Another example is cadmium thioindate (CdIn2S4), with a band gap of approximately 2.28 eV.

Na2In2SiS6 (Eg = 3.27 eV) is a wide-gap material.

EuPdIn is a metallic conductor, and has no band gap.

How wide is the band gap in InTlSnS4? It's 1.8 eV.

Consider AgIn(WO4)2, which has a band gap of 3.12 eV.

For Al0.44In0.56P, Eg = 2.33 eV.